Experimental results

| formula | positron lifetime in a vacancy [ps], experimental |
|---|---|
| Nb (Im-3m, on an electron-irradiated pure sample, for Nb) | 210 |